Experiment gives CsH5C5 (Pnma, 298 K) a unit cell of a = 11.37 Å, b = 8.86 Å, c = 5.72 Å, 13.1 Å³ per atom.

Experiment gives LuCo3B2 (P6/mmm) a unit cell of a = 4.96 Å, c = 3.04 Å.